What is the bandgap of CsZnYSe3? It is around 2.41 eV.

The bandgap of zinc tin antimonide is 0.4 eV.

ZnPS3 exhibits a bandgap of about 3.4 eV.

It takes 1.82 eV to lift an electron across the bandgap of zinc indium selenide (ZnIn2Se4).

CaMgZnN2 is characterized by a bandgap of 2.45 eV.

Na2ZnSe2 (E_g = 2.9 eV) is a semiconductor.

Na2ZnSn2S6 possesses a bandgap of around 2.71 eV.

Take the bandgap of zinc monosulfide to be about 3.67 eV.

Cu2ZnSiTe4 and Zn3(PS4)2 have bandgaps of 1.47 and 3.3 eV, respectively.